CdGa₂S₄
Band gap: 3.44 eV

Ga0.878In0.122As0.113Sb0.887
Band gap: 0.58 eV

Ga₂SeTe₂
Band gap: 1.27 eV

GaAs
Band gap: 1.42 eV

Sr₂GaO₃CuSe
Band gap: 1.86 eV

Li0.95Zn0.05Ge1.95Ga0.05N3
Band gap: 3.81 eV

In1.2Ga0.8HgSe4
Band gap: 1.79 eV

Dy₄GaSbS₉
Band gap: 2.58 eV

GaS
Band gap: 2.5 eV

GaAs0.5Sb0.5
Band gap: 0.81 eV